| Material | Band gap (eV) |
|---|---|
| LiIn(IO₃)₄ | 4.27 |
| CrO₃ | 2.0 |
| Ba₃Lu₄O₉ | 5.64 |
| NdGaO₃ | 3.8 |